| Material | $E_g$ (eV) |
|---|---|
| CsIO₃ | 4.2 |
| CsSnCl₃ | 2.8 |
| Cs₂SnS₁₄ | 2.44 |
| CsGdZnS₃ | 3.7 |